Some typical values of the band gap are 0.35 eV for GePb4Se5, 2.2 eV for RbSmGeSe4, 1.45 eV for Cs2SnAs2Se9, 0.33 eV for PbTe0.5Se0.35S0.15, 1.89 eV for La4Se3O4, 1.79 eV for EuErCuSe3, 0.2 eV for PdSe, 0.86 eV for SnS0.1Se0.9, 1.55 eV for CsCe2CuSe4 and 2.62 eV for Cu2BaSiSe4.